Table 8. Gap of some solids
Material	$E_g$ (eV)
CuAl0.75Ga0.25O2	3.17
CuBS₂	3.61
YCu₂	0
ScCu	0
Ba3In2O5Cu2S1.5Se0.5	1.65
CuH₃C₄IN	2.28